NaYbS2 exhibits a band gap of 2.7 eV. Take the band gap of Na3PS4 to be 4.05 eV. For Na4MgGe2Se6, the band gap is 2.53 eV. With a band gap of approximately 6.05 eV, Na2Ca2(CO3)3 is an insulator.